The band gap is 0 eV for UPd2Al3, 7.0 eV for Lu3Al5O12, 0 eV for YbAl3, 0 eV for Ti2AlN, 0 eV for Al2NpPd5 and 2.84 eV for CuAl0.5Ga0.5O2.